E_g(K₂ZnS₂) = 3.9 eV. For Ba₂ZnS₃, the band gap is approximately 3.18 eV.